Band gap
- Cs₂AgTlCl₆: 1.96 eV
- Cs3Sb1.7Bi0.3Cl9: 2.85 eV
- CsSn₂Br₅: 3.3 eV
- CsGeI₃: 1.6 eV
- Cs₂AgSbBr₆: 1.64 eV
- CsMgCl₃: 8.5 eV
- Cs₂Nb₄O₁₁: 3.7 eV
- Cs₂Ga₂S₅: 2.91 eV
- Cs₂TiAg₂S₄: 2.44 eV
- CsPbBrCl₂: 2.88 eV